Table 6. Band gap of some solids
Material	E_g (eV)
SnSe2	1.0
Na4SnS4	3.25
Cu1.95Zn1.1Sn0.96Se4	1.01
LiLa3SnS7	2.4